Bandgap
- TlSn2I5: 2.14 eV
- CdTl2Se4: 0.84 eV
- Tl2Sn(AsS3)2: 1.68 eV
- TlPbI3: 2.3 eV
- TlMg: 0 eV
- Tl4SnSe4: 1.5 eV
- Tl2S5: 1.5 eV
- Tl3Y: 0 eV
- Tl0.8In0.8Sn0.2Se2: 1.79 eV
- Tl2CdGeSe4: 1.71 eV